| Material | $E_g$ (eV) |
|---|---|
| chromium tantalate (CrTaO4) | 2.82 |
| magnesium tantalate (MgTa2O6) | 4.28 |